LaBi2ClO4 has a forbidden gap of 2.79 eV.

Rb2ZrCl4Br2 exhibits a forbidden gap of 3.78 eV.

Potassium chlorate(VII) (KClO4) is an insulator with a forbidden gap of approximately 6.0 eV.

The valence and conduction bands of lead dichloride (PbCl2) are separated by 4.88 eV.

Bismuth(III) oxychloride is a wide-gap material whose forbidden gap is about 3.22 eV.

It takes approximately 3.5 eV to lift an electron across the forbidden gap of Hg2Cl2.

The forbidden gap of Hg3Se2Cl2 (3.2 eV) is narrower than that of Cs2SnBr4.25Cl1.75 (3.33 eV).

With a forbidden gap of 1.81 eV, Bi4ClI3O4 is a semiconductor.

Thorium nitride chloride (ThNCl) has a 3.79 eV forbidden gap.